LaIrAs is a metallic conductor, and has no forbidden gap. CeIrSn is a metal, with no forbidden gap. With a forbidden gap of around 1.0 eV, iridium diselenide (IrSe2) is a semiconductor. For IrSb2, the forbidden gap is 0.98 eV.